| Material | E_g (eV) |
|---|---|
| Ag2BiO3 | 1.25 |
| tellurium(IV) oxide (TeO2) | 3.8 |